Reported measurements

Researchers measured Ga2O3 (C2/m) and found that its elastic constant C25 is 0.36 GPa.